Band-gap energy
- Nd2SO2: 4.28 eV
- Nd2Hf2O7: 5.0 eV